Table 4. Energy gap of some solids
Material	Eg (eV)
Rb₃Sb₂Br₉	2.48
RbNi₂Se₂	0
rubidium iodate (RbIO₃)	4.0
rubidium chloride	8.29
RbPb₂Br₅	3.51
Rb₂CuCl₂Br₂	1.88